BN (hexagonal)'s band gap is 5.96 eV.

Zn0.76Ga0.24N0.24O0.76 is known to have a band gap of around 2.83 eV.

Another example is CaAlSiN₃, with a band gap of about 4.91 eV.

Going from YN to NH₄H₂PO₄, the band gap rises from 1.5 eV to 6.8 eV.

With a band gap of about 2.1 eV, YTaN₂O is a semiconductor.

Ca₂Si₅N₈ ($E_g$ = 4.96 eV) is a wide-gap material.

C₁₈H₁₄N₂O₂S₂ has a 2.46 eV band gap.

C₄H₈N₂O₃ possesses a band gap of 4.95 eV.

CeN is a metal, with no band gap.